The forbidden gap is 4.6 eV for Sr2Ta2O7, 3.9 eV for Ag2Ta4O11, 0 eV for CrTa3S6, 4.3 eV for Na2Ta4O11, 3.9 eV for Ba5Ta4O15 and 2.21 eV for Rb3Ta2AsS11.